Table 1. Gap of some solids
Material	$E_g$ (eV)
TmMo6S8	0
Mo6S8Tb	0
AlMo3	0
MoAl2	0
NaBiMoWO8	3.24
lanthanum molybdenum sulfide	0